Gap
- Cs2SnP2Se6: 2.06 eV
- Cs2HgSn3Se8: 1.96 eV
- cesium hafnium chloride: 5.6 eV
- Cs2LiVO4: 3.7 eV
- CsPb2Cl0.93Br4.07: 3.88 eV
- Cs2Tl2Cl6: 2.5 eV